BC₂N is known to have an energy gap of around 2.0 eV. MoC0.5 has an energy gap of 0 eV. It is a metal. The energy gap of Sc₃NiC₄ is 0 eV, as it is metallic. Molybdenum monocarbide is a metallic conductor, and has no energy gap. Titanium carbosilicide (Ti₃SiC₂) is a metal ($E_g$ = 0 eV). B4.3C is a semiconductor. Its energy gap is 2.09 eV. KHgC₄ has no energy gap: it is a metal. It takes 5.06 eV to lift an electron across the energy gap of Na₂HC₃N₃O₃. How wide is the energy gap in SiC (α)? It's about 3.0 eV. Niobium monocarbide has no energy gap: it is a metal.